| Compound | $E_g$ (eV) |
|---|---|
| TiOCl | 1.8 |
| SrLa₄Ti₄O₁₅ | 3.82 |
| CdTiO₃ | 2.8 |
| Zr0.2Ti0.8S3 | 1.19 |
| Er₂Ti₂S₂O₅ | 1.94 |
| TiNi₂Al | 0 |
| RbTiPO₅ | 3.35 |
| YTiO₃ | 1.0 |
| Ti₃GeC₂ | 0 |
| Cs₂TiI₆ | 1.02 |